composition, source, value [Cd fraction x]
"CdGeAs2 (I-42d, 295 K): Cd fraction x at the Cd-rich edge of the miscibility gap of Zn1-xCdxGeAs2 at room temperature (CdGeAs2 stays single-phase until about 8% of its Cd is replaced by Zn; the gap runs from x = 0.19 to 0.92)", experimental, 0.92